| Material | E_g (eV) |
|---|---|
| europium(II) telluride | 2.0 |
| EuV2BiO8 | 2.64 |